The band gap is 1.53 eV for Cd0.9716Zn0.0284Te and 2.02 eV for CdP₂.